| Crystal | E_g (eV) |
|---|---|
| Ge(BiTe2)2 | 0.2 |
| Ag2Te | 0.06 |
| Hg2TeBr3 | 2.03 |
| ThTeO | 1.45 |